Pb₉Sb₈S₂₁
Band-gap energy: 1.5 eV

TlSbP₂S₆
Band-gap energy: 2.34 eV

Cs3Bi0.8Sb1.2Br9
Band-gap energy: 2.45 eV

BiSbYO₄Cl
Band-gap energy: 2.35 eV

Rb₃Sb₂Br₉
Band-gap energy: 2.48 eV

magnesium silver antimonide
Band-gap energy: 0.16 eV